Pb0.1Cd0.9I2 is a semiconductor whose bandgap is 2.96 eV. Pb₃Nb₄O₁₃ is a semiconductor with a bandgap of around 2.95 eV.